The band gap of IrGe is 0 eV, as it is metallic. For GeTa₃, the band gap is zero. For Tl₂GeSe₃, the band gap is 1.7 eV. Germanium arsenide is a semiconductor with a band gap of approximately 0.8 eV. Mg2Ge0.2Si0.8 is a semiconductor with a band gap of 0.79 eV. AgAlGeSe₄ has a 2.02 eV band gap. SrPt₄Ge₁₂ is a metal, with no band gap. The band gap of Ca₃Ir₄Ge₁₃ is 0 eV, as it is metallic. The band gap in CuInGeSe₄ amounts to approximately 1.26 eV. The valence and conduction bands of Gd₂Ti₂S₂O₅ are separated by around 1.88 eV.